Rb₃Ti₃P₅O₂₀ is known to have an energy gap of 3.54 eV. Sr0.95Ti0.995Cu0.005O3 is a wide-gap material with an energy gap of 3.3 eV. Going from LiCu₃TiS₄ to SrTi(PO₄)₂, the energy gap rises from 2.23 eV to 3.6 eV. The energy gap of Gd₂Ti₂S₂O₅ is 1.88 eV. Bismuth titanium niobate (Bi₃TiNbO₉) possesses an energy gap of around 3.1 eV. What is the energy gap of trititanium aluminide? It has none, as it is a metal. Another example is zinc metatitanate (ZnTiO₃), with an energy gap of 3.1 eV. Consider CeTi₂O₆, which has an energy gap of approximately 2.7 eV. Titanium(IV) nitride (Ti₃N₄) exhibits an energy gap of about 0.93 eV.